Bandgap
- InSn: 0 eV
- In6S7: 0.64 eV
- Ag2In2GeSe6: 1.55 eV
- InF3: 8.2 eV
- La4InSbS9: 2.07 eV
- Ga0.51In0.49P: 1.9 eV